The gap in lanthanum fluoride sulfide amounts to 2.8 eV. Ba₃In₂Cu₂S₂O₅ (E_g = 1.77 eV) is a semiconductor.